Ca2InSbO6
Energy gap: 4.5 eV

InSe
Energy gap: 1.25 eV

CsInSe2
Energy gap: 2.81 eV

Ba4In8Sb16
Energy gap: 0.1 eV

InSn
Energy gap: 0 eV

Ba2YInTe5
Energy gap: 1.36 eV